BaHf0.45Zr0.55S3 exhibits an energy gap of approximately 1.88 eV. The energy gap of hafnium diboride (HfB₂) is 0 eV, as it is metallic. It takes about 3.5 eV to lift an electron across the energy gap of hafnium chloronitride. Lead hafnate (PbHfO₃) has a 3.4 eV energy gap.